Values from experiment

formula & method & band gap [eV] \\
\hline
CaSnO3 (R-3, powder, optical absorption) & experiment & 4.4 \\
Se (P3121, film, UV-Vis absorption edge) & experiment & 1.83 \\
Hf0.983Mn0.017S2 (P-3m1, photoconductivity spectrum) & experiment & 2.08 \\
B0.015Ga0.985N (P63mc, film, photoluminescence, 10 K) & experiment & 3.46 \\
Bi2Te3 (R-3m, optical absorption edge, 300 K) & experiment & 0.15 \\
Ca3GeO (Imma, powder, diffuse reflectance) & experiment & 0.8 \\
KCl (Fm-3m) & experiment & 8.7 \\
Sn4Se3S (Pnma, 77 K) & experiment & 0.99 \\
Cu2BaSnS4 (P31, film, trigonal, UPS/IPES) & experiment & 2.0 \\
SrB6 (Pm-3m, cubic hexaboride, ARPES) & experiment & 1.15 \\
LaYbS3 (Pnma, diffuse reflectance) & experiment & 1.6 \\
CdSnAs2 (I-42d, polycrystal, 98% dense, thermal activation of high-temperature resistivity) & experiment & 0.22 \\